It takes 4.1 eV to lift an electron across the band gap of TaO2F. The band gap of LaTaON2 (2.0 eV) is narrower than that of SrTaO2N (2.1 eV). (TaSe4)2I exhibits a band gap of about 0.26 eV. K3Ta2AsS11 has a wider band gap (2.21 eV) than Ba3Ta2Se9 (1.6 eV). E_g(TaFeSb) = 0.53 eV. Consider CuTaN2, which has a band gap of 1.5 eV. It takes about 1.63 eV to lift an electron across the band gap of SrTiN2. The band gap of SrSi6N8 is around 3.6 eV.